Fe3Th7 is metallic, so its band gap is 0 eV.

Th2C3 has a band gap of 0 eV. It is a metal.

The band gap of Pt3Th7 is 0 eV, as it is metallic.

Consider KThCuS3, which has a band gap of 2.95 eV.